lanthanum chromium triantimonide
Band gap: 0 eV

LaNb3O9
Band gap: 3.22 eV

Ir3La7
Band gap: 0 eV

La2NiO4
Band gap: 4.0 eV

LaCu2Si2
Band gap: 0 eV

lanthanum(III) fluoride
Band gap: 9.7 eV

Co4La3Sn13
Band gap: 0 eV

BaLa2ZnO5
Band gap: 4.7 eV

LaSi5
Band gap: 0 eV

AgAs2La
Band gap: 0 eV